Experimental results

compound & method & band gap [eV] \\
\hline
SrTiO3 (Pm-3m, perovskite) & experiment & 3.3 \\
Al0.279Ga0.721N (P63mc, optical transmittance and reflectance) & experiment & 3.84 \\
Fe1.4Ga0.6O3 (R-3c, UV-visible absorption) & experiment & 2.39 \\
NaAu(IO3)4 (P1) & experiment & 2.6 \\
NiO (R-3m, film, UV-visible absorption) & experiment & 3.66 \\
WO3 (P21/c, powder, monoclinic, UV-visible absorption) & experiment & 2.7 \\
NaSbS2 (C2/c, powder, monoclinic, UV-Vis diffuse reflectance, 300 K) & experiment & 1.73 \\
Zn0.94Co0.06S (P63mc, nanostructure, UV-Vis) & experiment & 3.4 \\
AsS (P21/c, photoconductivity threshold) & experiment & 2.4 \\
Na3Sn2ClF6 (R-3c, UV-vis-NIR diffuse reflectance) & experiment & 3.88 \\
Y2Mo4O15 (P21/c, powder, monoclinic, UV-vis diffuse reflectance) & experiment & 3.5 \\
AgBi(PSe3)2 (R-3, an indirect gap, at 20 K, by optical transmission, on a thin flake) & experiment & 1.6 \\
NiO (R-3m, film, UV-visible absorption, 295 K) & experiment & 3.82 \\
Ga2Se3 (F-43m, film, zinc blende, optical absorption) & experiment & 2.0 \\
CdTe0.73Se0.27 (F-43m, film, photoluminescence) & experiment & 1.39 \\
CuGaTe2 (I-42d, at about 300 K) & experiment & 1.24 \\
Li2GeTeO6 (R3, powder, diffuse reflectance) & experiment & 4.65 \\
AgGa0.5In0.5Te2 (I-42d, film, optical absorption) & experiment & 1.14 \\
Sn0.94Ge0.06Se (Pnma, nanostructure, diffuse reflectance) & experiment & 0.9 \\
SnS2 (P-3m1, 2H polytype, hexagonal layered, FTIR optical absorption, 0 K) & experiment & 2.48 \\
GaS (P63/mmc, few layer, 10.3 nm, beta-GaS, hexagonal layered, spectroscopic imaging ellipsometry) & experiment & 2.44 \\
Al3.08In0.92SbAs3 (F-43m, ellipsometry) & experiment & 1.68 \\
CrSi2 (P6222) & experiment & 0.35 \\
As0.41P0.59 (Cmce, orthorhombic black phosphorus type, diffuse reflectance infrared spectroscopy) & experiment & 0.19 \\